| compound | unit cell, measured |
|---|---|
| ZnO (Fm-3m, polycrystal) | a = 4.28 Å |
| SrCuSb (P63/mmc, powder, 295 K) | a = 4.53 Å, c = 8.75 Å |
| Sc2Co (I4/mcm) | a = 6.38 Å, c = 5.62 Å |
| BaC2 (I4/mmm, powder) | a = 4.39 Å, c = 7.12 Å |
| TmI3 (R-3, powder) | c = 20.78 Å |
| La1.85Sr0.15CuO4 (I4/mmm) | a = 3.79 Å, c = 13.28 Å |
| Pt0.21Pd0.79 (Fm-3m, nanostructure) | a = 3.9 Å |
| C16H13N3O3 (R3, 125 K) | a = 15.49 Å, c = 5.08 Å, 10.0 Å³ per atom |
| Ba2CuF6 (Cmce) | a = 15.79 Å, b = 5.92 Å, c = 5.81 Å, 15.1 Å³ per atom |
| In1.836Fe0.164O3 (R-3c, nanostructure) | a = 5.45 Å, c = 14.4 Å |
| VBiO4 (I41/amd) | a = 7.3 Å, c = 6.58 Å, 14.6 Å³ per atom |
| Cu2MoSeO7 (P21/c, 293 K) | 13.6 Å³ per atom |